compound	elastic constant C66 (experimental) [GPa]
ZrSiO4 (I41/amd)	48